RbCuZrS3
Bandgap: 1.44 eV

rubidium tetrachloroaurate(III)
Bandgap: 2.37 eV